HfSi₂ has no band gap: it is a metal.

HfIrSi is a metal, with no band gap.

Hf₂Ge has no band gap: it is a metal.

Li₂HfTeO₆ is known to have a band gap of 3.98 eV.

How wide is the band gap in Hf₃N₄? It's 1.8 eV.

How wide is the band gap in PbHfO₃? It's around 3.4 eV.